Some typical values of the forbidden gap are 1.35 eV for ytterbium(II) selenide (YbSe), 1.77 eV for GaSe0.32Te0.68, 1.38 eV for Tb4O4Se3, 0.75 eV for Se0.5Te0.5, 2.67 eV for CdGa2S2Se2 and 1.0 eV for KAg3Se2.